The band gap is 1.5 eV for Cs2TeI6, 0.17 eV for Tl2GeTe5, 1.8 eV for YbTe, 2.6 eV for Ni3TeO6, 3.75 eV for Zn2Te3O8, 0 eV for BiPdTe, 0.47 eV for NaSbTe2, 0 eV for LaTe3, 3.71 eV for Sr2NiTeO6 and 3.3 eV for Cs2Te.